Ba8Sn4S15's band gap is about 2.31 eV.

The band gap is 2.42 eV in CsAgCdS2, against 2.2 eV in K2CdSnS4.

Cu3GdS3 exhibits a band gap of 1.62 eV.

RuS1.95 has a band gap of 1.36 eV.

How wide is the band gap in SrY2S4? It's 3.1 eV.

What is the band gap of CsTaGeS5? It is about 1.99 eV.

PrSF has a band gap of approximately 2.6 eV.

Mg(ScS2)2 is characterized by a band gap of approximately 3.0 eV.

It takes 1.88 eV to lift an electron across the band gap of Gd2Ti2S2O5.